Se (hexagonal) (Eg = 1.8 eV) is a semiconductor. Another example is Al0.08In1.92Se3, with a band gap of about 1.8 eV. Thallium indium diselenide (TlInSe2) is a semiconductor. Its band gap is 1.21 eV. CsHfCuSe3 has a 1.2 eV band gap.